Another example is LaS0.813Se0.187F, with a bandgap of 2.53 eV. PbGa₄S₇ has a bandgap of 3.08 eV. What is the bandgap of LaErS₃? It is 1.6 eV. Ag₂BaSnS₄ has a 1.88 eV bandgap.